Aluminium antimonide (AlSb) is characterized by an energy gap of 1.6 eV.

What is the energy gap of Ti₂AlN? It has none, as it is a metal.

CuGa0.3Al0.7O2 has a 2.1 eV energy gap.

The energy gap in silver aluminium selenide (AgAlSe₂) amounts to 2.55 eV.

VNi₂Al is a metallic conductor, and has no energy gap.

Co₂CrAl is a metal ($E_g$ = 0 eV).

Al₂Pt is a metal ($E_g$ = 0 eV).

Al0.9In1.1Se3 exhibits an energy gap of 2.3 eV.

Lithium aluminum selenide has a 3.6 eV energy gap.

Cerium trialuminide is a metallic conductor, and has no energy gap.